CeRu₂Ge₂
Band gap: 0 eV

CeTiGe
Band gap: 0 eV

cerium monoantimonide (CeSb)
Band gap: 0 eV

CeNi
Band gap: 0 eV

CeInCu₂
Band gap: 0 eV

CeRh₃B₂
Band gap: 0 eV

cerium
Band gap: 0 eV

cerium fluorosulfide (CeSF)
Band gap: 2.08 eV

cerium sesquitelluride (Ce₂Te₃)
Band gap: 1.2 eV

CeIr₂Si₂
Band gap: 0 eV